Na2KSb
Band gap: 1.0 eV

KTaN2
Band gap: 2.5 eV

potassium bromide (KBr)
Band gap: 7.4 eV

tetrapotassium hexaniobate (K4Nb6O17)
Band gap: 3.3 eV

K2EuSiSe5
Band gap: 2.0 eV

K2ZnSn2Se6
Band gap: 1.71 eV